Cs3AuP2Se8 is a semiconductor. Its band gap is approximately 2.24 eV. For In3As1.989P1.011, E_g = 0.7 eV.